formula & method & value [muB per Fe atom] \\
\hline
Fe2B (I4/mcm): Measured magnetization of Fe2B in its ferromagnetic ground state (Fe spins parallel), per Fe atom & experiment & 1.9 \\
InAs (F-43m, film, 20 K): Average orbital magnetic moment per Fe atom (positive is parallel to the spin moment) at 20 K in a 5 T field, with 5% of In replaced by Fe & experiment & 0.22 \\
GeTe (R3m, film, 2 K): Average magnetic moment per Fe atom, from the saturation magnetisation at 2 K, in ferromagnetic rhombohedral GeTe with 2% of the Ge replaced by Fe (Ge0.98Fe0.02Te); the magnetisation is lower at higher Fe contents & experiment & 4.4 \\